The accepted value for the energy gap of CdGa₂S₂Se₂ is around 2.67 eV.

It takes 1.87 eV to lift an electron across the energy gap of Cd₂P₃Cl.

CaCd₂P₂ exhibits an energy gap of 1.58 eV.

Take the energy gap of SrCdGeSe₄ to be about 1.9 eV.

Ca₂CdAs₂ exhibits an energy gap of around 1.0 eV.

Cd₃In₂Te₆'s energy gap is 1.16 eV.

CsCdBr₃ has a wider energy gap (4.1 eV) than Cd0.37Zn0.63Se (2.23 eV).

What is the energy gap of CdIn₂Se₄ (α)? It is 1.51 eV.

How wide is the energy gap in Al₂CdSe₄? It's 2.95 eV.